Bandgap
- Cs3Bi0.8Sb1.2Br9: 2.45 eV
- Cs3Sb0.48Bi1.52Cl9: 2.88 eV
- Cs2Sb2Sn3S10: 2.34 eV
- Nb0.78Ta0.22CuO3: 1.97 eV
- CuIn3Se5: 1.21 eV
- MnCuSb: 0 eV